It takes 1.32 eV to lift an electron across the forbidden gap of Dy4O4Se3.

The valence and conduction bands of CuAlBr3Cl are separated by 4.39 eV.

For CuGaS1.5Se0.5, Eg = 2.29 eV.

How wide is the forbidden gap in Cu3TbS3? It's about 1.62 eV.

Cu3TiO4 possesses a forbidden gap of around 2.15 eV.

Consider Cu2SrSiS4, which has a forbidden gap of about 3.04 eV.

RbHfCuS3 is a semiconductor whose forbidden gap is 1.7 eV.

The forbidden gap in copper aluminum ditelluride (CuAlTe2) amounts to 2.06 eV.

What is the forbidden gap of CuYO2? It is 3.5 eV.

It takes around 1.52 eV to lift an electron across the forbidden gap of CuHgSCl.